What is the gap of LaIr2Si2? It has none, as it is a metal.

Ge5Ir3La2 is a metallic conductor, and has no gap.